B4Rh4Sm has a band gap of 0 eV. It is a metal.

CsB3O5 (E_g = 7.42 eV) is an insulator.